What is the forbidden gap of CoNb4Si? It has none, as it is a metal.

Nb3Pb is metallic, so its forbidden gap is 0 eV.

For dysprosium niobate, $E_g$ = 4.93 eV.

Take the forbidden gap of niobium(IV) oxide (NbO2) to be 0.88 eV.

The forbidden gap of CoNb3S6 is 0 eV, as it is metallic.

The conduction band of Nb2SnO6 lies 2.3 eV above its valence band.

Os2Nb has a forbidden gap of 0 eV. It is a metal.

NbRe is a metal ($E_g$ = 0 eV).

The valence and conduction bands of LiNb0.25Ta0.75O3 are separated by 4.18 eV.

With a forbidden gap of around 4.3 eV, calcium pyroniobate is a wide-gap material.